The bandgap in AuIn₅Te₈ amounts to approximately 0.77 eV. The bandgap in BaAu₂S₂ amounts to 2.49 eV. BeAu is a metal, with no bandgap. For V₃Au, the bandgap is zero. What is the bandgap of Cu₃Au? It has none, as it is a metal. Au₅Sn is a metal (E_g = 0 eV).